{"formula": "C8H8O3 (Cc, 298 K)", "source": "measured", "unit cell": "9.93 Å³ per atom"}
{"formula": "Na2Si4SnH4O13 (Pbcn, 175 K)", "source": "measured", "unit cell": "a = 8.789 Å, b = 7.453 Å, c = 16.48 Å, 11.25 Å³ per atom"}